FeCuS2 (I-42d, polycrystal) by measurement -> unit cell a = 5.29 Å, c = 10.425 Å